YbNi2 has a band gap of 0 eV. It is a metal. Yb2O3 ($E_g$ = 4.9 eV) is a wide-gap material. YbIn5Co is a metal, with no band gap. YbAl3 has a band gap of 0 eV. It is a metal.